Table 7. Band gap of some solids
Material	$E_g$ (eV)
CsGeI3	1.6
CsMgI3	4.8
NaAu(IO3)4	2.6
TlPb2Br0.5I4.5	2.39